{"formula": "ReB2 (P63/mmc, powder, 298 K): Initial change of lattice constant c per GPa of hydrostatic pressure, dc/dP (negative means contraction): linear term of a quadratic fit over 0 to 41.8 GPa at 25 degC, with c = 7.480 A at zero pressure", "source": "experimental", "value [A/GPa]": -0.0051}
{"formula": "CeRhAs (Pnma, powder, 250 K): change of lattice constant b with hydrostatic pressure, up to 2.5 GPa", "source": "experimental", "value [A/GPa]": 0.0036}
{"formula": "Mg2SiO4 (Pnma): Mean shortening of the Mg-O bonds at the M1 site (inversion centre) of forsterite per GPa of hydrostatic pressure, over 0 to about 8 GPa at room temperature; positive means the bonds shorten", "source": "experimental", "value [A/GPa]": 0.005}
{"formula": "Kr (Fm-3m, 295 K): Slope of the cubic lattice constant of fcc krypton with pressure, da/dP, at room temperature and about 0.5-2 GPa under dynamic loading (negative means it shrinks on compression)", "source": "experimental", "value [A/GPa]": -0.24}
{"formula": "Mg2SiO4 (Pnma): Mean shortening of the Mg-O bonds at the M2 site (mirror plane) of forsterite per GPa of hydrostatic pressure, over 0 to about 8 GPa at room temperature; positive means the bonds shorten", "source": "experimental", "value [A/GPa]": 0.006}
{"formula": "Al2SiO5 (P-1, powder, 300 K): Initial slope db/dP of kyanite's lattice constant b, from the fit b = 7.838 - 0.0137 P + 0.00023 P^2 (A, GPa) in a compression run to 17.5 GPa (negative means b shrinks under pressure)", "source": "experimental", "value [A/GPa]": -0.0137}